For Sr₃Sc₂Cu₂Se₂O₅, the band gap is 2.9 eV.

What is the band gap of NaBi₃O₄Cl₂? It is 3.04 eV.

For Si₄Al₂O₂N₆, E_g = 6.2 eV.

The band gap of yttrium nickel manganite (1.68 eV) is narrower than that of boron oxide (9.0 eV).

Chlorate of potash (KClO₃) is an insulator whose band gap is about 8.0 eV.

For bismuth silicon oxide (Bi₁₂SiO₂₀), E_g = 3.25 eV.

SrGeOSe₂ and BiB₂O₄(OH) have band gaps of 3.16 and 4.28 eV, respectively.

It takes around 2.4 eV to lift an electron across the band gap of cerium sesquioxide (Ce₂O₃).